Bi2Se3
Gap: 0.27 eV

La4Bi3
Gap: 0 eV

Bi0.5Y0.5VO4
Gap: 2.7 eV

AgBiI4
Gap: 1.72 eV